Band gap
- tantalum nickel sulfide (Ta₂NiS₅): 0.27 eV
- K₃Ta₃Si₂O₁₃: 4.1 eV
- TaIrSn: 2.4 eV
- tantalum diboride: 0 eV
- Zn₃Ta₂O₈: 4.5 eV
- Ba₅Ta₄O₁₅: 3.9 eV